With a band gap of approximately 2.24 eV, Bi4Cl3IO4 is a semiconductor. The band gap is 1.78 eV in Bi4BrI3O4, against 0.26 eV in BaBiTe3. What is the band gap of Bi2Ti4O11? It is 3.24 eV.